Bi3In5 has a band gap of 0 eV. It is a metal.

With a band gap of about 1.52 eV, InCuSnS4 is a semiconductor.